Experimental results

- Sn (I41/amd, polycrystal, 273 K): resistivity (measured) 11.5 μΩ cm
- Pd0.985Au3.015 (Fm-3m, 293 K): resistivity (measured) 10.66 μΩ cm
- YbZnSn (P63mc, 300 K): resistivity (measured) 440 μΩ cm
- Na4Cs6Tl13 (Im-3, 293 K): resistivity (measured) 625 μΩ cm